AlGe2 has a band gap of 0 eV. It is a metal. Bi12GeO20 is characterized by a band gap of around 3.25 eV. The conduction band of Ge0.914Sn0.086 lies around 0.59 eV above its valence band. Silver metagermanate (Ag2GeO3) is a semiconductor. Its band gap is 1.8 eV. The band gap in Li2Ga2GeS6 amounts to approximately 3.51 eV. For Cu6GeWSe8, $E_g$ = 1.59 eV.